The band gap is 0 eV for Mo6Te8 and 1.72 eV for Cd0.9Be0.1Te.